Ga2Se0.6Te2.4
Energy gap: 1.2 eV

CeGa2
Energy gap: 0 eV